The bandgap of Ga0.997B0.003Se is 1.96 eV. B₄C is a semiconductor. Its bandgap is around 2.09 eV. CaB₆ has a bandgap of approximately 1.0 eV. YCo₃B₂ has no bandgap: it is a metal. YbB₆ is a narrow-gap material whose bandgap is 0.3 eV. Take the bandgap of BaBiBS₄ to be around 2.34 eV. B₆Th has no bandgap: it is a metal. With a bandgap of 3.33 eV, Pb₂BO₃Br is a wide-gap material. Eg(CuB₂O₄) = 4.0 eV. Consider KBe₂BO₃F₂, which has a bandgap of 8.43 eV.